- SiO2 (P41212, relative to tetramethylsilane, by ²⁹Si NMR, for Si): NMR chemical shift (experimental) -108.5 ppm
- K2CO3 (P21/c, relative to tetramethylsilane, by solid-state NMR, for C): NMR chemical shift (experimental) 171 ppm
- HgF2 (Fm-3m, relative to CFCl₃, by magic-angle-spinning NMR, for F): NMR chemical shift (experimental) -197.6 ppm